Plutonium monocarbide has no bandgap: it is a metal. The bandgap of B4.3C is 2.09 eV.